| Compound | Bandgap (eV) |
|---|---|
| SrSnO₃ | 4.16 |
| SrIn₂O₄ | 3.6 |
| SrFe₄As₁₂ | 0 |
| SrIBr | 5.7 |
| Li₂SrMn₂N₂ | 0 |
| Sr₃MgSi₂O₈ | 5.96 |
| SrS | 4.1 |
| Sr₂SnSe₃F₂ | 2.24 |
| SrY₂O₄ | 6.1 |
| Sr₂PbO₄ | 1.75 |